| Compound | Energy gap (eV) |
|---|---|
| Rb2TiCu2S4 | 2.19 |
| Ba0.6Sr0.4TiO3 | 3.1 |